ZrSe3 is a semiconductor whose band gap is approximately 1.1 eV. For SnS1.4Se0.6, the band gap is about 1.65 eV. The accepted value for the band gap of SnS1.7Se0.3 is 1.87 eV. Another example is PbSeO3, with a band gap of 3.17 eV.